Table 4. Band gap of some solids
Material	E_g (eV)
SrCaTa2(NO2)2	2.35
RbCdCO3F	5.35
Ba3Si6O12N2	5.25
Pb3Nb4O13	2.95